Band-gap energy
- SrCuO2: 1.42 eV
- Cu0.735Ga0.71Ge0.285S2: 2.11 eV
- LaNi3Cu2: 0 eV
- InCuSeS: 1.2 eV
- CuGa0.95In0.05S2: 2.41 eV
- Cu2ZnGeS4 (orthorhombic): 2.1 eV